Measured properties

compound & method & Vickers hardness [GPa] \\
\hline
Ag2S (P21/c, load 0.98 N) & experiment & 0.226 \\
Co2MoB4 (Immm, polycrystal, load 0.98 N) & experiment & 15.1 \\
B4C (R-3m) & experiment & 36 \\
FeCr2S4 (Fd-3m, load 0.98 N) & experiment & 2.97 \\
PdSbSe (P213, polycrystal, load 0.98 N) & experiment & 4.56 \\
AlRu (Pm-3m) & experiment & 3.04 \\
Al (Fm-3m) & experiment & 0.164 \\
CuFeS2 (I-42d, load 0.98 N) & experiment & 1.84 \\
Mn5SiB2 (I4/mcm, polycrystal) & experiment & 12.1 \\
Pt0.0071Mo0.9929 (Im-3m, load 9.81 N, 300 K) & experiment & 2.49 \\
W0.121Mo0.879 (Im-3m, load 9.81 N, 300 K) & experiment & 1.82 \\
Ti2SnC (P63/mmc, polycrystal, load 9.8 N) & experiment & 3.7 \\
Ta0.9396Re0.0604 (Im-3m) & experiment & 2.66 \\
Mo (Im-3m, polycrystal, load 98 N) & experiment & 1.8 \\
Au2Bi (Fd-3m) & experiment & 2.1 \\
Al6.72Cu2.13Ni5.14 (Pm-3m, load 0.49 N) & experiment & 4.54 \\
RuS2 (Pa-3, load 0.98 N) & experiment & 18.5 \\
KH2PO4 (I-42d) & experiment & 1.43 \\
Pt0.345Rh0.655 (Fm-3m) & experiment & 1.1 \\
Ta3B2 (P4/mbm, load 0.49 N) & experiment & 27.2 \\
KCl (Fm-3m) & experiment & 0.13 \\
Ni3Sn4 (C2/m, polycrystal) & experiment & 3.58 \\
HfTaC1.88 (Fm-3m, 95.7% dense, load 9.81 N) & experiment & 20.4 \\
MnCO3 (R-3c, load 0.98 N) & experiment & 2.33 \\
FeS (P-62c) & experiment & 2.45 \\
NaBrO3 (P213) & experiment & 1.91 \\
As2S3 (P21/c, load 0.98 N) & experiment & 0.295 \\
Tl2S (R3, load 0.49 N) & experiment & 0.23 \\
CoSbS (Pbca, load 0.147 N) & experiment & 10.1 \\
Cr2N (P-31m, polycrystal, load 9.81 N) & experiment & 12.5 \\
Ta0.9723Re0.0277 (Im-3m) & experiment & 2.02 \\
CuInS2 (I-42d) & experiment & 2.7 \\